RhTe₂ is a metallic conductor, and has no band gap. La₂Te₃ is a semiconductor whose band gap is 1.4 eV. The band gap in HgIn₂Te₄ amounts to approximately 0.86 eV. Pb0.85Sn0.15Te possesses a band gap of approximately 0.11 eV. What is the band gap of Li₂GeTeO₆? It is approximately 4.65 eV. The accepted value for the band gap of CuGaTe₂ is about 1.23 eV.